Some typical values of the band gap are 2.38 eV for K₂Na₂Sn₃S₈, 0 eV for Na₂MgPb, 1.37 eV for Na₃InP₂, 3.13 eV for NaBiMo1.5W0.5O8, 5.18 eV for sodium manganese(II) phosphate (NaMnPO₄), 1.0 eV for NaZrCuSe₃, 3.1 eV for Cs₂NaScI₆, 2.23 eV for NaAsS₂, 3.69 eV for NaEr(MoO₄)₂ and 2.07 eV for cesium sodium iron chloride (Cs₂NaFeCl₆).